How wide is the band gap in NaSnP? It's 0.95 eV.

For YOs4P12, the band gap is zero.

Going from Zn3P2 to Zn2PN3, the band gap rises from 1.5 eV to 3.7 eV.

For SrSnP, the band gap is zero.

MgGeP2 has a band gap of approximately 2.0 eV.